| Compound | Band gap (eV) |
|---|---|
| SbSI | 1.84 |
| Ba2AsSbSe5 | 1.43 |
| Ag5SbS4 | 1.6 |
| HgSb4S8 | 1.68 |